Cd0.277Hg0.723Te ($E_g$ = 0.2 eV) is a narrow-gap material. The band gap of Mo3Tc is 0 eV, as it is metallic. TbTaO4 has a 4.0 eV band gap. What is the band gap of Tb? It has none, as it is a metal.